Another example is KHfCuS3, with a band gap of 1.7 eV.

Sc2S3 ($E_g$ = 2.8 eV) is a semiconductor.